CsPbBr1.5Cl1.5 is characterized by a band gap of 2.72 eV. Pb3O4 is a semiconductor. Its band gap is about 2.14 eV. For PbSnF4, the band gap is around 3.5 eV. Pa has a band gap of 0 eV. It is a metal.